{"formula": "SrRu2As2 (I4/mmm, ceramic, ThCr2Si2-type tetragonal, calorimetric)", "source": "experimental", "Debye temperature [K]": 271}
{"formula": "KNaNb2O6 (Amm2, elastic)", "source": "experimental", "Debye temperature [K]": 513.1}